Pt2Y has an energy gap of 0 eV. It is a metal.

The energy gap of ThPt2 is 0 eV, as it is metallic.